Reported measurements

Experiments find that Ba3P2 (I-43d) has a unit cell of a = 9.75 Å. Experiment gives Cs3AuO (P63/mmc) a unit cell of c = 7.06 Å. Experiment gives Mg0.3Cd0.7CO3 (R-3c) a unit cell of a = 4.83 Å, c = 15.94 Å. Experiment gives Co7.2Ni1.8S8 (Fm-3m) a unit cell of a = 9.96 Å. Experiments find that YCo4Fe (P6/mmm) has a unit cell of a = 4.95 Å, c = 4.02 Å. Experiment gives C14H10BrN3O3 (P1, 298 K) a unit cell of 11.3 Å³ per atom. Experiment gives EuPt2 (Fd-3m) a unit cell of a = 7.64 Å, 18.6 Å³ per atom. Experiment gives MgH8C2S2N2O4 (P21/c) a unit cell of 12.8 Å³ per atom. Experiment gives Sn (I41/amd, 298 K) a unit cell of a = 5.83 Å, c = 3.18 Å, 27.1 Å³ per atom. Experiments find that Zn0.9945Au0.0055O (P63mc, nanostructure) has a unit cell of a = 3.25 Å, c = 5.21 Å. Experiments find that Zr2Al0.2Sn0.8C (P63/mmc) has a unit cell of a = 3.35 Å, c = 14.57 Å. Experiments find that Co0.4Mn0.6B (Pnma) has a unit cell of a = 5.5 Å, b = 2.97 Å, c = 4.08 Å. Experiment gives SiMoP3O11 (R-3c) a unit cell of a = 8.42 Å, c = 39.96 Å, 12.8 Å³ per atom. Experiment gives H18C8N4O5 (C2, 122 K) a unit cell of 8.3 Å³ per atom. Experiments find that CH3N5 (P-1, 150 K) has a unit cell of 9.7 Å³ per atom. Experiments find that GdNi (Cmcm) has a unit cell of a = 3.76 Å, b = 10.33 Å, c = 4.24 Å, 20.6 Å³ per atom. Experiments find that C22H26OSe2Zr2 (P-1, 120 K) has a unit cell of 10.2 Å³ per atom. Experiment gives Sr2CoWO6 (P21/c, powder, 2 K) a unit cell of a = 5.61 Å. Experiment gives Tb3CrSe6 (Pnnm, 153 K) a unit cell of a = 13.88 Å, b = 16.67 Å, c = 3.92 Å, 22.7 Å³ per atom. Experiment gives BiFeO3 (R3c, powder) a unit cell of a = 5.58 Å, c = 13.87 Å. Experiment gives CoNbF6 (R-3, powder) a unit cell of a = 5.35 Å. Experiments find that TlCu2P2O7 (Pbca) has a unit cell of a = 8.69 Å, b = 9.25 Å, c = 16.65 Å, 13.9 Å³ per atom. Experiments find that RbH2SNO3 (Pbca, 298 K) has a unit cell of a = 7.43 Å, b = 7.78 Å, c = 14.52 Å, 13.1 Å³ per atom. Experiments find that LaH0.92I2 (P63/mmc) has a unit cell of a = 4.22 Å, c = 15.49 Å. Experiments find that RbH2I3O9 (P1, 293 K) has a unit cell of 15.1 Å³ per atom. Experiment gives VO2 (P21/c) a unit cell of 9.8 Å³ per atom. Experiment gives AgAuF6 (R-3) a unit cell of a = 5.28 Å, c = 15.05 Å. Experiments find that Al0.66Ga0.34N (P63mc) has a unit cell of a = 3.14 Å, c = 5.05 Å. Experiments find that Ba0.78Ca0.22TiO3 (P4mm, 295 K) has a unit cell of a = 3.96 Å, c = 4.01 Å. Experiment gives NaBrO3 (P213) a unit cell of a = 6.71 Å, 15.1 Å³ per atom. Experiment gives C6S2N3F8 (P-1, 173 K) a unit cell of 13.5 Å³ per atom. Experiments find that Ho4RuMg (F-43m, powder) has a unit cell of a = 13.61 Å.